The gap of EuNbO₄ is approximately 4.73 eV.

Ba₂ScSbO₆ (E_g = 4.2 eV) is a wide-gap material.

Bi₂TeO₅ possesses a gap of 3.21 eV.

The gap of Bi₁₂SnO₂₀ is around 2.86 eV.

How wide is the gap in Bi₆Fe₂Ti₃O₁₈? It's 2.5 eV.

The conduction band of Li₂GeTeO₆ lies 4.65 eV above its valence band.